| Crystal | E_g (eV) |
|---|---|
| CeIr2Si2 | 0 |
| CeIr3 | 0 |
| sodium iridate | 0.42 |
| CeIr2 | 0 |
| UIrSi3 | 0 |
| Mo7Ir3 | 0 |